Laboratory data

## MgB2 (P6/mmm, polycrystal): Sc-poor edge of the miscibility gap in Mg1-xScxB2, as nominal x in percent (uncertainty 1): samples between about 2% and 12% Sc separate into a low-Sc and a high-Sc phase
Measured results
value: 2 % of Mg replaced by Sc